| Material | Eg (eV) |
|---|---|
| SiSn2S4 | 2.0 |
| IrSi3As3 | 1.2 |
| LuPd2Si2 | 0 |
| IrSiY | 0 |